Experimental results

| formula | elastic constant C13 [GPa], experimental |
|---|---|
| Ti3Al (P63/mmc) | 62.6 |
| ErVO4 (I41/amd) | 79 |
| CsCSN (Pnma) | 14.8 |
| As2S3 (P21/c) | 20.6 |
| Ga2O3 (C2/m) | 160 |
| Lu (P63/mmc) | 28 |
| Ca5P3O12F (P63/m, by ultrasound, on a single crystal) | 63.1 |
| CdS (P63mc) | 47.3 |
| Mg (P63/mmc) | 21.7 |
| Se (P3121) | 20.2 |
| Al2O3 (R-3c, 300 K) | 110.9 |
| Li2B4O7 (I41cd) | 31.9 |
| SrSO4 (Pnma, 100 K) | 54 |
| MoPbO4 (I41/a) | 50.7 |
| SiO2 (P3221, 303 K) | 11.85 |
| Ge3Pb5O11 (P3, 298 K) | 17.9 |
| LiTaO3 (R3c, 296 K) | 83.58 |
| Cr2O3 (R-3c) | 175 |
| Si3N4 (P63/m) | 127 |
| BeAl2O4 (Pnma) | 125 |
| GaSe (P-6m2) | 12.2 |
| TiSi2 (Fddd) | 86 |
| BeO (P63mc) | 82 |
| MnF2 (P42/mnm, 295 K) | 70.9 |